As measured, BaSn3 (P63/mmc, hexagonal, 300 K) is found to have a unit cell of a = 7.24 Å, c = 5.49 Å. As measured, MnSnPt (F-43m) is found to have a unit cell of a = 6.26 Å, 20.5 Å³ per atom.